| Crystal | $E_g$ (eV) |
|---|---|
| Mg₁₀Ir₁₉B₁₆ | 0 |
| UIr₂Si₂ | 0 |
| Ge₇Ir₃ | 0 |
| TiIrSb | 2.4 |
| Ir₅Th | 0 |
| Ir₂Y | 0 |